According to lab measurements, B4C (R-3m) has a unit cell of a = 5.6 Å, c = 12.07 Å. According to lab measurements, Ce7Ni4.73Ge3.27In6 (P6/m) has a unit cell of a = 11.38 Å, c = 4.21 Å. In the laboratory, Ta0.34Nb0.66C (Fm-3m) shows a unit cell of a = 4.46 Å. According to lab measurements, Rh8Pd3Pt9 (Fm-3m) has a unit cell of a = 3.87 Å. According to lab measurements, Na2NiFeF7 (Imma) has a unit cell of a = 7.23 Å. According to lab measurements, NaNd2RuO6 (P21/c) has a unit cell of 12.8 Å³ per atom. According to lab measurements, K2RhF6 (P-3m1) has a unit cell of a = 5.74 Å, c = 4.65 Å. In the laboratory, La2Zr1.6Ce0.4O7 (Fd-3m, 99.4% dense) shows a unit cell of a = 10.84 Å. According to lab measurements, Cs3Bi2Cl9 (Pnma, 294.2 K) has a unit cell of b = 7.62 Å. In the laboratory, C22H29N3O5S (P21, 293 K) shows a unit cell of 9.2 Å³ per atom. According to lab measurements, H5C3Br2NO (P21/c, 296 K) has a unit cell of 14.3 Å³ per atom. In the laboratory, Fe0.5Cu0.5Cr2S4 (Fd-3m) shows a unit cell of a = 9.93 Å. In the laboratory, Mn5O8 (C2/m, powder, 298 K) shows a unit cell of a = 10.37 Å, b = 5.73 Å, c = 4.86 Å. In the laboratory, C9H16INO2 (C2/c, 293 K) shows a unit cell of a = 42.77 Å, b = 11.34 Å, c = 10.12 Å. According to lab measurements, BaCo2Ge2 (I4/mmm) has a unit cell of a = 4.09 Å, c = 11.78 Å. According to lab measurements, Sn5BF13 (P21/c) has a unit cell of 16.8 Å³ per atom. According to lab measurements, CsHSO4 (P21/c) has a unit cell of 16.3 Å³ per atom. According to lab measurements, OsCl2O (Immm) has a unit cell of a = 3.58 Å. According to lab measurements, La3Ir3O11 (Pn-3) has a unit cell of a = 9.5 Å, 12.6 Å³ per atom. In the laboratory, Lu2Fe3O7 (P63/mmc, ceramic, hexagonal layered) shows a unit cell of a = 3.46 Å, c = 28.44 Å. According to lab measurements, AgAsN4S6O2F6 (Pcca) has a unit cell of a = 9.2 Å, b = 10.22 Å, c = 14.84 Å, 17.4 Å³ per atom. According to lab measurements, Zr6CoSn2 (P-62m, polycrystal) has a unit cell of a = 7.97 Å, c = 3.45 Å. According to lab measurements, Zn2SeCl2O3 (Pccn) has a unit cell of a = 10.25 Å, b = 15.22 Å, c = 7.67 Å, 18.7 Å³ per atom. In the laboratory, H5C5NO (P41212, 295 K) shows a unit cell of a = 5.66 Å, c = 13.62 Å, 9.1 Å³ per atom. In the laboratory, ZnHgC4S4N4 (I-4, 293 K) shows a unit cell of a = 11.09 Å, c = 4.44 Å, 19.5 Å³ per atom. In the laboratory, C5H5OS (P21, 293 K) shows a unit cell of 10.8 Å³ per atom. In the laboratory, CrB6H16 (P-1, 193 K) shows a unit cell of 8.7 Å³ per atom. According to lab measurements, HoMnO3 (P63cm) has a unit cell of a = 6.14 Å, c = 11.43 Å. According to lab measurements, ScSiAu (P-6m2) has a unit cell of c = 6.8 Å. In the laboratory, RbBS3 (P21/c) shows a unit cell of a = 7.08 Å, b = 11.86 Å, c = 5.79 Å. According to lab measurements, DyNiIn0.6Sn0.4 (P-62m) has a unit cell of a = 7.44 Å, c = 3.76 Å. According to lab measurements, Na4LiCa3Be4B10O24F (R-3, 293 K) has a unit cell of a = 9.29 Å, c = 38.04 Å, 10.1 Å³ per atom.